For ThRh₃, the band gap is zero.

The band gap of RhSc is 0 eV, as it is metallic.

Ce₇Rh₃ is a metal (Eg = 0 eV).

Rh₃Bi₁₄ has no band gap: it is a metal.

Elemental rhodium (Rh) has no band gap: it is a metal.

Re₂₄Sc₅ is a metal (Eg = 0 eV).

Another example is rhenium disilicide, with a band gap of 0.13 eV.

TaReSi is a metal (Eg = 0 eV).

Cd₂Re₂O₇ is a metallic conductor, and has no band gap.

What is the band gap of ReBe₂₂? It has none, as it is a metal.